Table 6. Band gap of some solids
Material	E_g (eV)
Pr4Se3O4	1.87
RbPbPSe4	2.07